The gap is 0.1 eV for Ba4In8Sb16, 4.07 eV for Ba3LaNb3O12, 2.02 eV for Ba2As2S5, 0.62 eV for Ba3SiO, 1.97 eV for BaZrN2, 2.24 eV for Ba2GdInSe5, 2.46 eV for BaZnGeSe4, 4.0 eV for barium monoxide (BaO), 0 eV for BaFe2Al9 and 1.9 eV for BaMnSnS4.